CsF is an insulator. Its band gap is around 9.9 eV. BaF2 possesses a band gap of around 10.59 eV. Another example is Sr3Ti2O5F4, with a band gap of approximately 3.51 eV. ThNF exhibits a band gap of 3.0 eV.